| Material | Band gap (eV) |
|---|---|
| La2IOs2 | 0 |
| (TaSe4)2I | 0.26 |
| Bi4O5I2 | 2.18 |
| BaPd(IO3)4 | 1.97 |